Y3Si5N9O possesses a band gap of about 4.0 eV. Consider KY(WO4)2, which has a band gap of 4.3 eV.